Table 9. Gap of some solids
Material	Eg (eV)
Sr2NiTeO6	3.71
CeIn2Ni9	0
holmium nickel borocarbide (HoNi2B2C)	0
NpOs2	0
NpAl2	0
NpPt3	0